Table 1. Bandgap of some solids
Material	E_g (eV)
lanthanum orthovanadate (LaVO4)	3.5
LaBS3	3.18
La2CuSbS5	2.06
LaMg	0
LaRuSn3	0
La5Rh4	0
lanthanum oxide bromide (LaOBr)	5.35
lanthanum stannate (La2Sn2O7)	4.5
LaS1.86Se0.14	2.5
dilanthanum trisulfide (La2S3)	2.8